| formula | value [meV per mol% O], experimental |
|---|---|
| CdS (P63mc): Decrease of the band gap of wurtzite CdS per 1 mol% of S replaced by O (1 mol% = 2e20 O per cm3), in the dilute range up to about 1 mol%; a positive value means the gap narrows | 90 |